| Material | Energy gap (eV) |
|---|---|
| GaS0.37Se0.63 | 2.24 |
| Hg3S2Cl2 | 2.56 |
| CoSbS | 0.69 |
| Ca2SnS4 | 2.32 |
| CdIn2Se2S2 | 1.95 |
| Ba2As1.25Sb0.75S5 | 1.82 |
| Pb2GeS4 | 2.29 |
| Pb2As2S5 | 1.64 |
| Li2In2SiS6 | 3.61 |
| GeS0.79Se0.21 | 1.49 |